Dy(FeGe)₂ has a band gap of 0 eV. It is a metal. Er(FeGe)₂ has a band gap of 0 eV. It is a metal. PtFe has no band gap: it is a metal. For FeZnMo₃O₈, the band gap is approximately 1.2 eV. MnFeCoGe is a metal (Eg = 0 eV). Ba₂FeBiS₅ has a 1.28 eV band gap. NaSn0.5Fe0.5S2 and Gd₂FeSbO₇ have band gaps of 1.5 and 2.15 eV, respectively. Sc₆FeTe₂ is metallic, so its band gap is 0 eV. Iron orthoniobate is known to have a band gap of about 2.05 eV.